Measured properties

compound, source, unit cell
DyAl7Au3 (R-3c), measured, "a = 8.03 Å, c = 20.95 Å, 17.7 Å³ per atom"
HfTl2PbSe4 (C2/c), measured, "a = 15.95 Å, b = 8.47 Å, c = 6.97 Å"